The band gap is 2.0 eV in VOCl, against 1.4 eV in Ca3Cu2O4Cl2.

Bi2ClIO2 is a semiconductor with a band gap of approximately 1.86 eV.

CsEuCl3 possesses a band gap of approximately 2.91 eV.